FeOCl's band gap is 1.9 eV. The valence and conduction bands of LiTa3(Bi2O7)2 are separated by approximately 3.5 eV. The band gap is 3.65 eV in La2MoO6, against 1.8 eV in Hg2Ta2O7. The band gap of La2CoIrO6 is about 0.26 eV. LaPO4 exhibits a band gap of 8.7 eV. Ca5Mg4(VO4)6's band gap is approximately 2.59 eV. The band gap of KY(WO4)2 is about 4.3 eV. The accepted value for the band gap of HoCrO3 is 3.29 eV. The band gap of SrNb2O6 is about 4.18 eV.